Band gap
- AgGaSiSe4: 2.63 eV
- KAgPSe3: 2.39 eV
- BaZn(SeO3)2: 3.8 eV
- PbTe0.45Se0.35S0.2: 0.34 eV
- Ta2Se: 0 eV
- Ga2SeTe2: 1.27 eV